For Rb₂Gd₄Cu₄S₉, the gap is around 1.94 eV. E_g(Rb₂InP₂S₇) = 3.23 eV. The gap of Rb₂Sn₂S₈ is approximately 2.16 eV. The gap in RbAu(IO₃)₄ amounts to about 2.5 eV. Consider Rb₂Au₂Cd₂S₄, which has a gap of 2.81 eV. Bi₂Rb is a metallic conductor, and has no gap.